## Rb (Im-3m, 300 K): Pressure at which bcc Rb transforms to fcc on compression at 300 K (fcc is the stable phase above it; uncertainty 0.3 GPa)
Lab-measured results
value: 7.6 GPa

## NiH2SO5 (C2/c, 298 K): Hydrostatic pressure (compression, not uniaxial stress) at which monoclinic C2/c NiSO4·H2O undergoes a second-order ferroelastic transition to triclinic P-1 at room temperature
Lab-measured results
value: 2.47 GPa

## RuO2 (Pa-3): Pressure just below which compressed rutile RuO2 (by then distorted to the orthorhombic CaCl2 type) transforms to the cubic high-pressure phase, indexed as fluorite in this work and later identified as Pa-3; the rutile-type forms persist at lower pressure
Lab-measured results
value: 13 GPa

## Zr (Im-3m, polycrystal): Bulk modulus K0 of bcc (beta) Zr extrapolated to zero pressure, from a Vinet fit to volumes measured between the phase's onset at 36 GPa and 67.8 GPa, with V0 fixed at 22.6 A^3/atom and K0' = 2.28
Lab-measured results
value: 112 GPa

## FePt (P4/mmm, powder): Zero-pressure bulk modulus K0 of L10 FePt from a third-order Birch-Murnaghan fit to the volume decrease under pressure up to 72.8 GPa at room temperature (with K' = 4.5)
Lab-measured results
value: 231 GPa

## Co (Fm-3m, 298 K): Shear elastic constant c44 of cobalt in the hcp structure (hexagonal axes) at 298 K; fcc cobalt has c44 = 92 GPa in cubic axes
Lab-measured results
value: 75.5 GPa

## CdSe (P63mc): Pressure at which bulk CdSe transforms from wurtzite to rocksalt on compression (approximate)
Lab-measured results
value: 3 GPa

## V2O5 (Pmmn, powder): Lowest pressure tried at which alpha-V2O5, held at 800 degC for 1 h, turned into well-crystallised monoclinic beta-V2O5 (recovered to ambient conditions); at 3 GPa it also converted, but with partial amorphisation, so this is an upper limit on the transition pressure at that temperature
Lab-measured results
value: 4 GPa

## ZnSe (F-43m): onset of metallization from resistance
Lab-measured results
value: 13.5 GPa

## Al2SiO5 (P-1, powder, 300 K): Resistance of kyanite's cell volume to pressure: zero-pressure isothermal bulk modulus -V dP/dV from a Birch-Murnaghan fit to 17.5 GPa with K' fixed at 4
Lab-measured results
value: 201 GPa

## XeF2 (I4/mmm): Pressure at which the band gap of I4/mmm XeF2 closes on compression (metallisation), from UV-visible absorption
Lab-measured results
value: 159 GPa

## Sn (I41/amd): Pressure above which bcc tin first appears on compressing β-Sn at room temperature, by way of bct and bco distortions (bcc coexists with bco up to 70 GPa, beyond which only bcc is seen)
Lab-measured results
value: 40 GPa

## CoPdO2 (R-3m, 300 K): Resistance of the cell volume to hydrostatic pressure, as the zero-pressure bulk modulus B0 = -V dP/dV (uncertainty 23 GPa), from a third-order Birch-Murnaghan fit of volumes up to 9.9 GPa with B0' = 7, at room temperature
Lab-measured results
value: 193 GPa

## Ca (Fm-3m, powder): Upper end of the pressure interval (19.3 to 20.4 GPa) in which fcc Ca was seen to transform to bcc Ca on quasi-hydrostatic compression in helium at room temperature
Lab-measured results
value: 20.4 GPa

## Sr(FeAs)2 (I4/mmm, 295 K): Approximate pressure at which the tetragonal to collapsed tetragonal transition of SrFe2As2 begins at room temperature: below it a and c both shrink, above it a expands and c falls rapidly
Lab-measured results
value: 8 GPa

## Ag2Te (P21/c, powder): Bulk modulus of the P21/c phase from its volume shrinkage under hydrostatic compression to about 2 GPa (Birch-Murnaghan fit, pressure derivative fixed at 4)
Lab-measured results
value: 66.48 GPa

## CaF2 (Fm-3m, 300 K): Pressure at which fluorite CaF2 transforms to the cotunnite-type (Pnma) phase on compression at 300 K in argon, ±0.3 GPa (the Pnma phase persists down to 5 GPa on decompression)
Lab-measured results
value: 9.6 GPa

## LaTe (Fm-3m): Pressure at which LaTe transforms on compression from the rock-salt (B1) to the CsCl-type (B2) structure (approximate)
Lab-measured results
value: 7 GPa

## Fe (Im-3m): Midpoint of the measured onset pressures of the bcc-to-hcp transformation of iron on loading (13.3 GPa) and the hcp-to-bcc one on unloading (8.1 GPa), an experimental estimate of the bcc-hcp equilibrium pressure (uncertainty 0.8 GPa)
Lab-measured results
value: 10.7 GPa

## Mg2Si (Fm-3m, 295 K): Upper end of the pressure range (7 to 12.2 GPa) assigned to the Fm-3m to Pnma transition of Mg2Si on compression at room temperature, from discontinuities in electrical resistivity
Lab-measured results
value: 12.2 GPa

## Zr (P6/mmm, polycrystal): Shear modulus of the unchanged P6/mmm (omega) phase of polycrystalline Zr, extrapolated to zero pressure, higher than the 36.13 GPa of hcp (alpha) Zr
Lab-measured results
value: 45.1 GPa

## AlAs (F-43m): Equilibrium pressure of the first-order transition of AlAs from zinc blende to the NiAs structure (±5 GPa; reversible with large hysteresis; NiAs type is stable above it)
Lab-measured results
value: 7 GPa

## VSe2 (P-3m1, powder, 295 K): Approximate pressure of an isostructural anomaly in the c/a ratio, V-Se bond length and Se-V-Se angle of 1T-VSe2 on compression at room temperature
Lab-measured results
value: 4 GPa

## MnSe (Fm-3m, powder, rock salt cubic to hexagonal, 300 K): partial cubic to hexagonal transformation on compression
Lab-measured results
value: 12.2 GPa

## BaTiS3 (P63/mmc, powder): Highest pressure reached at room temperature, up to which BaTiS3 shows no new diffraction peaks and still indexes as a hexagonal perovskite with face-sharing TiS6 chains (a lower limit on its stability, not a transition pressure)
Lab-measured results
value: 157 GPa

## ScBO3 (R-3c, powder): Zero-pressure bulk modulus, -V(dP/dV), from the fall of the cell volume under pressure over 0-18.1 GPa at room temperature (Birch-Murnaghan fit with B0' fixed at 4)
Lab-measured results
value: 166 GPa

## MgMn2O4 (I41/amd, powder, tetragonal spinel): tetragonal spinel to orthorhombic CaMn2O4-type, inversion 0.4
Lab-measured results
value: 14.4 GPa

## Ar (Fm-3m, 81.3 K): Adiabatic elastic constant c13 of argon in the hcp structure (instead of fcc), stabilised by 6.5% O2, at 81.3 K
Lab-measured results
value: 1.18 GPa

## MgTiO3 (R-3): Isothermal bulk modulus of the unit cell, -V dP/dV, from compression to at most 10 GPa; positive means the cell shrinks under pressure
Lab-measured results
value: 161 GPa

## P (Cmce, orthorhombic black phosphorus): semiconductor to semimetal transition (gap closing), approximate
Lab-measured results
value: 1.5 GPa

## CaMn2Bi2 (P-3m1, puckered-honeycomb low-pressure phase to monoclinic chain phase): plane-to-chain structural transition, monoclinic phase above this pressure
Lab-measured results
value: 2.35 GPa

## PbF2 (Pnma, powder, cotunnite to Co2Si-type, 300 K): completion of continuous isosymmetric cotunnite to Co2Si-type transition
Lab-measured results
value: 22 GPa